Table 9. Band gap of some solids
Material	Eg (eV)
SrTmCuS₃	2.57
SrRu₂As₂	0